Table 9. Energy gap of some solids
Material	Eg (eV)
BaCo₂Al₉	0
Cu₃Al₂	0
PrV₂Al₂₀	0
Ca₅Al₂Sb₆	0.5